| Compound | Eg (eV) |
|---|---|
| K₄Hf₃Se₁₄ | 2.02 |
| NaSbSe₂ | 1.3 |
| MgSe | 4.05 |
| Nb₃Se₄ | 0 |